Some typical values of the band gap are 4.03 eV for Cs2SnCl4.86Br1.14, 1.65 eV for SnS1.4Se0.6, 0 eV for Pt2SnU2 and 0.08 eV for Ag2SnTe3.